The band gap is 2.41 eV in Cd2Hg2Br2S2, against 0.26 eV in CdSnAs2. ZnCd2Se3 is a semiconductor with a band gap of 1.99 eV. Li2CdGeSe4 has a band gap of 2.5 eV. CdYb2S4 possesses a band gap of about 2.5 eV. The accepted value for the band gap of Ca2CdAs2 is approximately 1.0 eV. SrCdSnS4 possesses a band gap of about 2.05 eV. For Ca2CdP2, E_g = 1.98 eV. For Pb0.9Cd0.1I2, the band gap is about 2.4 eV. Cu3Cd2In3S8 is a semiconductor with a band gap of 1.43 eV.